Measured properties

TiN (Fm-3m) | measured | unit cell a = 4.225 Å, 9.43 Å³ per atom
Ba21Al40 (P31m, 293 K) | measured | unit cell a = 10.568 Å, c = 17.205 Å, 27.28 Å³ per atom
Eu(CoAs)2 (I4/mmm, powder, 295 K) | measured | unit cell a = 3.967 Å, c = 11.063 Å
CsSnCl3 (P21/c, powder, monoclinic, 300 K) | measured | unit cell a = 5.729 Å, c = 16.918 Å
MnPt3 (Pm-3m) | measured | unit cell a = 3.897 Å, 14.80 Å³ per atom
LiMn2O4 (Fd-3m, 295 K) | measured | unit cell a = 8.244 Å, 10.01 Å³ per atom
CrAgSe2 (R3m, 4 K) | measured | unit cell a = 3.69 Å, c = 21.024 Å, 20.66 Å³ per atom
TlH12C4O2S2I3 (C2/c, 298 K) | measured | unit cell 17.05 Å³ per atom
K2Th3Cr7O38 (Ama2, 110 K) | measured | unit cell a = 19.302 Å, b = 15.58 Å, c = 11.318 Å, 17.02 Å³ per atom
CuBi2O4 (I4) | measured | unit cell a = 8.484 Å, c = 5.813 Å, 14.94 Å³ per atom
CsI (Pm-3m) | measured | unit cell a = 4.567 Å, 47.62 Å³ per atom
CuHgC4S4N4 (C2/c, 293 K) | measured | unit cell 18.77 Å³ per atom
BaCoS2 (Cmme) | measured | unit cell a = 6.441 Å, b = 6.49 Å, c = 8.937 Å, 23.35 Å³ per atom
SbPH9C4SCl2O3F3 (P21/c, 193 K) | measured | unit cell 13.84 Å³ per atom
SnH22C6N2Cl4 (P-1, 297 K) | measured | unit cell 10.92 Å³ per atom
Sr2RuO4 (I4/mmm, 295 K) | measured | unit cell a = 3.872 Å, c = 12.746 Å
RhTaO4 (P42/mnm) | measured | unit cell a = 4.697 Å
FeCoNiPt (Fm-3m) | measured | unit cell a = 3.686 Å
Nb0.8Ta0.2S2 (R3m, 3-layer polytype) | measured | unit cell a = 3.334 Å, c = 17.9 Å
La0.8Bi0.2FeO3 (Pnma) | measured | unit cell a = 5.565 Å, b = 7.855 Å, c = 5.553 Å
Er(IO3)3 (P21/c) | measured | unit cell a = 8.688 Å, b = 5.954 Å
SrV2P2O9 (Pnma) | measured | unit cell a = 14.22 Å, b = 6.514 Å, c = 7.517 Å, 12.43 Å³ per atom
Ge2Bi2Te5 (P-3m1) | measured | unit cell a = 4.286 Å, c = 17.368 Å
Si(PbSe2)2 (P21/c) | measured | unit cell a = 8.567 Å, b = 7.074 Å, c = 13.616 Å